Experimental results

formula, source, value [mol% MnTe]
HgTe (F-43m): Solubility limit of Mn on the Hg site of HgTe: the largest Mn content at which Hg1-xMnxTe stays single-phase zinc blende below 650 degC; beyond it MnTe2 appears as a second phase, measured, 35